- ZnO (P63mc, film, 295 K): Room-temperature ferromagnetic saturation magnetisation of a ZnO film with 0.5% Sb, against 0.34 emu/cm3 for the undoped film (the authors ascribe it to Zn vacancies, not to Sb on the Zn site): value (experimental) 0.64 emu/cm3